Cs5Cu3Cl6I2
Band gap: 3.74 eV

Sb4Cl2O5
Band gap: 3.4 eV